The gap in CuFeS2 amounts to about 0.53 eV.

The gap of PtSbS is 0 eV, as it is metallic.